| Compound | Eg (eV) |
|---|---|
| BiOF | 3.6 |
| C16H22Br6F2N2Sn | 2.58 |
| LaF3 | 9.7 |
| K3WO3F3 | 4.3 |
| InF3 | 8.2 |
| SmSF | 2.53 |